Band gap
- Pb2Pd(SeO3)2Cl2: 1.96 eV
- Pr2TeO6: 3.7 eV
- TeO2: 3.8 eV
- BaB2O4: 6.2 eV
- BaZn(SeO3)2: 3.8 eV
- PbTa2V2O11: 2.24 eV